Mg3P2 (E_g = 1.6 eV) is a semiconductor. Mg10Ir19B16 is metallic, so its energy gap is 0 eV. MgTi(NiSb)2 is a narrow-gap material. Its energy gap is around 0.22 eV. The energy gap of Mg is 0 eV, as it is metallic. The conduction band of MgY6Si2S14 lies approximately 2.26 eV above its valence band. CeMg2Cu9 is a metal (E_g = 0 eV).